{"formula": "Fe2(SO4)3(H2O)9 (R-3, powder, trigonal paracoquimbite, 298.15 K)", "source": "measured", "formation enthalpy [kJ/mol]": -5290}
{"formula": "AgCSN (C2/c, 298 K)", "source": "measured", "formation enthalpy [kJ/mol]": 88}
{"formula": "NaSb (P21/c, at 298 K)", "source": "measured", "formation enthalpy [kJ/mol]": -66}